In the laboratory, W0.66667B0.33333 (I4/mcm, 295 K) shows a heat capacity of 23 J/(mol K).
In the laboratory, CdSe (P63mc, 298 K) shows a heat capacity of 49 J/(mol K).
In the laboratory, SrCu2Sb2 (P4/nmm, 300 K) shows a heat capacity of 124 J/(mol K).
In the laboratory, MnO2 (P42/mnm, 298.15 K) shows a heat capacity of 55 J/(mol K).
According to lab measurements, CaO (Fm-3m, 300 K) has a heat capacity of 42 J/(mol K).
In the laboratory, Na3AlF6 (P21/c, 298.15 K) shows a heat capacity of 217 J/(mol K).
In the laboratory, Re (P63/mmc, 298.15 K) shows a heat capacity of 26 J/(mol K).
In the laboratory, Na2U2O7 (P21/c, 298.15 K) shows a heat capacity of 227 J/(mol K).
According to lab measurements, FeSe2 (Pnnm, 298.15 K) has a heat capacity of 73 J/(mol K).
According to lab measurements, Al2Si4O10(OH)2 (P-1, 298.15 K) has a heat capacity of 294 J/(mol K).
According to lab measurements, LiF (Fm-3m, 300 K) has a heat capacity of 42 J/(mol K).
According to lab measurements, Al2O3 (R-3c, 298.15 K) has a heat capacity of 79 J/(mol K).
According to lab measurements, Tb2Hf2O7 (Fd-3m, powder, pyrochlore (with anion disorder), 300 K) has a heat capacity of 225 J/(mol K).
According to lab measurements, Cu0.5Au0.5 (Fm-3m, 298.15 K) has a heat capacity of 25 J/(mol K).
In the laboratory, Cu2O (Pn-3m, 298.15 K) shows a heat capacity of 64 J/(mol K).
According to lab measurements, ZrCl4 (P2/c, 298.15 K) has a heat capacity of 120 J/(mol K).
According to lab measurements, C2H5NO2 (P31, 298.15 K) has a heat capacity of 96 J/(mol K).
In the laboratory, Sc (P63/mmc, 298.15 K) shows a heat capacity of 26 J/(mol K).
In the laboratory, NiFeTiSn (F-43m, ceramic, cubic LiMgPdSn-type (Y-type) Heusler, 300 K) shows a heat capacity of 105 J/(mol K).
According to lab measurements, C18H12 (P-1, 298.15 K) has a heat capacity of 237 J/(mol K).
In the laboratory, Fe3Al2Si3O12 (Ia-3d, 298.15 K) shows a heat capacity of 343 J/(mol K).
According to lab measurements, GaAs (F-43m, 300 K) has a heat capacity of 47 J/(mol K).
In the laboratory, AsS (P21/c, 298.15 K) shows a heat capacity of 47 J/(mol K).
According to lab measurements, GaAs (F-43m, 300 K) has a heat capacity of 47 J/(mol K).
In the laboratory, Dy (P63/mmc, 298.15 K) shows a heat capacity of 28 J/(mol K).
In the laboratory, Ca(OH)2 (P-3m1, 298.15 K) shows a heat capacity of 88 J/(mol K).
In the laboratory, CoTe2 (Pnnm, 298.15 K) shows a heat capacity of 75 J/(mol K).
In the laboratory, FeS (P-62c, 298.15 K) shows a heat capacity of 50 J/(mol K).
According to lab measurements, NdPO4 (P21/c, 298 K) has a heat capacity of 105 J/(mol K).
In the laboratory, Sr5Nb4O15 (P-3c1, 298 K) shows a heat capacity of 479 J/(mol K).